| Crystal | Forbidden gap (eV) |
|---|---|
| ScMo6S8 | 0 |
| CdSc2S4 | 2.3 |
| NaSc(SeO3)2 | 5.5 |
| Lu0.5Sc0.5FeO3 | 1.75 |
| Sc3FeC4 | 0 |
| Fe3Sc2Si5 | 0 |